lithium platinate
Band gap: 2.3 eV

Bi12SnO20
Band gap: 2.86 eV

gadolinium aluminum garnet
Band gap: 5.87 eV

Pb2NbO2(SeO3)2Cl
Band gap: 3.67 eV